Some typical values of the energy gap are 2.41 eV for Hg3AsS4Cl, 0 eV for NiNb3S6, 0 eV for LuMo6S8, 0.16 eV for BaFe2S3, 2.12 eV for Ag2BaGeS4 and 2.92 eV for Na6CdS4.